Band gap
- CaPtIn2: 0 eV
- CuInSnSe4: 0.71 eV